Values from experiment

BaF2 (Fm-3m): Activation energy (positive) for motion of free interstitial fluoride ions, not bound to the dopant, in BaF2 with 0.01 mol% Y above about 130 C; uncertainty 0.03 eV, and nominally undoped crystals give the same slope | lab-measured | value 0.82 eV
CuI (F-43m, film): Photon energy of the emission assigned to an electron falling from the conduction band minimum to the Cu vacancy acceptor level (the free exciton line of the same films lies higher, at 3.02 eV) | lab-measured | value 2.96 eV
MgTe (P63mc, film): Room-temperature direct band gap of MgTe in the zinc-blende structure (instead of wurtzite); the gap itself, not a difference | lab-measured | value 3.49 eV
ZnS (F-43m, film): Peak energy of the excitonic photoluminescence at 4.2-16.7 K of a (001) ZnSe/ZnS strained-layer superlattice with unequal layers, 20 Å of ZnSe and 50 Å of ZnS per period (the energy itself, not a shift; the free-exciton line of plain ZnS lies higher, at 3.800 eV) | lab-measured | value 2.887 eV
SiC (R3m, 15-layer polytype, 4 K): Photon energy of the V2 zero-phonon luminescence line of the negatively charged silicon vacancy centre in 15R-SiC (an internal transition of the defect; one of several inequivalent Si sites, site not assigned) | lab-measured | value 1.399 eV
ZnP2 (P21/c, monoclinic beta-ZnP2 type, 1.8 K): c in Eg(x) = Eg1 - (Eg1 - Eg2)x + c x(1-x), x = As fraction; positive sign of the c term as printed; unit implied by eV gaps | lab-measured | value 0.05 eV
W (Im-3m, 1550 K): Migration enthalpy (barrier for one jump) of a single W vacancy in bcc tungsten at 1550 K, ±0.06 eV | lab-measured | value 1.68 eV
HfS2 (P-3m1): Activation energy of electrical conduction from 300 to 380 K in an HfS2 crystal doped with 0.54 at.% Mn (1.7% of the metal atoms), read as the approximate depth of the donor level below the conduction-band bottom; lower than the 0.463 eV of the undoped crystal | lab-measured | value 0.297 eV
Sn3O4 (P21/c): Optical band gap of Sn3O4 compressed to 37.8 GPa in a diamond anvil cell, down from 2.69 eV at 0.3 GPa, so compression narrows the gap (applied pressure, not biaxial strain; the authors report pressure-induced structural changes within this range) | lab-measured | value 1.29 eV
Fe (Im-3m, polycrystal): Interaction (binding) energy of a pair of Al atoms in bcc iron with 5 at.% Al, from Mossbauer neighbour counts frozen in at about 700 K (positive means the Al atoms repel; uncertainty 0.0017) | lab-measured | value 0.0083 eV
Ga2O3 (C2/m): Height of the Ni donor level (+/0) above the valence band maximum in Ni-doped beta-Ga2O3 (dilute Ni on the octahedral Ga site; zero-phonon, thermal ionisation level) | lab-measured | value 1.1 eV
WS2 (R3m, 3-layer polytype, film, 2 layers, 12 K): Energy of the lowest direct A-exciton resonance of a WS2 bilayer with 3R (AB) stacking, the reference for the change to 2H stacking. An absolute energy, not a shift and not the indirect gap; listed for sigma-minus light (2.079 eV for sigma-plus), against 2.085 eV for the 2H-stacked bilayer in the same study | lab-measured | value 2.082 eV
NaCl (Fm-3m, 80 K): Photon energy of the absorption band that dilute iodide on Cl sites adds to NaCl: the lower member of the spin-orbit pair of the exciton localized at an isolated I- ion (absolute peak position, not a shift or a band gap) | lab-measured | value 6.9 eV
AlSb (F-43m, film): Bowing parameter c of the direct (Gamma) band gap of Al(1-x)In(x)Sb at room temperature, defined by Eg = linear interpolation - c*x*(1-x), so the gap lies below the straight line between AlSb and InSb. Fitted to layers with In fraction x = 0.48 to 1, with the end points fixed at 2.300 eV (AlSb direct gap) and 0.175 eV (InSb) | lab-measured | value 0.32 eV
CuI (F-43m, film, 90 K): Approximate hydrostatic deformation potential of the band-edge exciton peaks of cubic CuI at 90 K, energy shift per unit relative volume change (negative: the peaks move to higher energy under pressure) | lab-measured | value -1 eV
GaN (P63mc, film, 5 K): Photoluminescence peak energy (absolute, not a shift) of a nonpolar (11-20) GaN/AlN superlattice with 3.1 nm GaN wells and 3.6 nm AlN barriers; above the bulk GaN gap | lab-measured | value 3.7 eV
TiO2 (P42/mnm, along c): Migration barrier of an interstitial proton (H+) in rutile for one hop between neighbouring sites along the open c-axis channel (saddle point minus stable site, positive), uncertainty 0.029 eV; not a formation energy | lab-measured | value 0.527 eV
Si (Fd-3m): Donor level of dilute interstitial (not substitutional) Mo in silicon, height above the valence band edge (average of published DLTS results, ±0.01 eV) | lab-measured | value 0.28 eV
UO2 (Fm-3m, polycrystal): Activation energy for the thermal migration of dilute chlorine implanted in UO2 (37Cl, 1e13 ions per cm2), from apparent diffusion coefficients after annealing within 1175-1475 K | lab-measured | value 4.3 eV
SnO (P4/nmm, powder): Optical band gap of the metastable red orthorhombic polymorph of SnO, as opposed to blue-black P4/nmm SnO. This is the absolute gap of the red form, not a shift. The powder was refined in Cmc21, a subgroup of Cmce, not in Cmce itself | lab-measured | value 1.75 eV
ZnSe (F-43m, film): E0 band gap reached at full replacement of Zn by Mg (x = 1) in zinc-blende Zn1-xMgxSe, about 4.0 eV; extrapolated with bowing from gaps measured for x = 0 to 0.95, not measured on MgSe itself | lab-measured | value 4 eV
SiC (P63mc, 6-layer polytype): First acceptor level of Be in 6H-SiC, as its height above the valence band top (positive = into the gap); DLTS hole trap BEP1, with about 1e18 Be per cm3 | lab-measured | value 0.41 eV
GaAs (F-43m, film): Minimum band gap of the (GaAs)2/(AlAs)2 (001) superlattice (n = 2); indirect, from the valence-band top to the in-plane X(x,y) conduction state | lab-measured | value 2.07 eV
CdTe (F-43m, cubic zincblende): bowing from PL of epitaxial films | lab-measured | value 0.46 eV
In2Ag2GeSe6 (Cc, 77 K): Height above the valence-band top of the native acceptor level tentatively assigned to silver vacancies, from the impurity photoconductivity peak at 77 K (±0.02 eV; as-grown crystal, vacancy concentration not measured) | lab-measured | value 0.5 eV
W (Im-3m): Formation enthalpy of a single W vacancy in bcc tungsten (positive: energy cost of creating one vacancy), ±0.2 eV | lab-measured | value 3.6 eV
LiNbO3 (R3c): Direct transition energy of In-doped LiNbO3, lower end of the 3.9-4.0 eV range found for In contents up to 4 mol%, up from 3.8 eV in undoped LiNbO3 (In thought to sit on Li sites) | lab-measured | value 3.9 eV
TaNO (P21/c, film): Optical band gap of anatase-type delta-TaON as an epitaxial film (I41md if O and N are ordered; the order was not measured). This is the gap itself, not a shift; the source lists 2.4 and 2.8 eV for P21/c beta-TaON | lab-measured | value 2.37 eV
CdTe (F-43m): Position of the Ge2+/Ge3+ (0/+) deep donor level in Ge-doped CdTe, measured upward from the valence band top (approximate; dilute doping) | lab-measured | value 0.6 eV
KI (Fm-3m): Formation enthalpy of one Schottky defect in KI, that is a separated K vacancy plus I vacancy (total for the pair, not the K vacancy alone; positive means it costs energy) | lab-measured | value 2.21 eV
FeBr2 (P-3m1, film, 4 layers): Depth of the valence band maximum (Fe 3d) below the Fermi level in four-layer FeBr2 on Bi(111), positive meaning below. It shifts negligibly on thinning to one layer. This is a band position, not the band gap | lab-measured | value 2.2 eV
InCuSe2 (I-42d): Band-gap bowing parameter b for Al replacing In in CuIn1-xAlxSe2 ingots, in Eg(x) = (1-x)Eg(CuInSe2) + x Eg(CuAlSe2) - b x(1-x); the gap rises with Al, and positive b means it lies below the straight line | lab-measured | value 0.51 eV